The valence and conduction bands of Rb₂AgPS₄ are separated by about 2.6 eV.

AgGaS₂ possesses an energy gap of 2.7 eV.

For AgMg₃, the energy gap is zero.

The energy gap in Ag₂BaGeS₄ amounts to around 2.12 eV.